Cu1.85Zn0.66Cd0.44SnS4.1 is known to have a gap of 1.41 eV.

Lithium zinc thiophosphate possesses a gap of approximately 3.38 eV.

Mg0.27Zn0.73O possesses a gap of approximately 3.92 eV.

The gap of AuZn is 0 eV, as it is metallic.